compound	unit cell (measured)
Ag3Te2Au (I4132)	a = 10.38 Å, 23.30 Å³ per atom
CsMnCuS2 (I4/mmm)	a = 4.051 Å